The band gap is 1.7 eV for AgGaSnSe4, 2.8 eV for Dy3GaS6, 2.29 eV for Na2Ga2SnS6 and 2.28 eV for Cu0.665Ga0.635Ge0.36S2.